Table 8. Gap of some solids
Material	$E_g$ (eV)
LaVSb3	0
VMoO5	1.6
YbVO4	3.79
Li2W2O7	4.03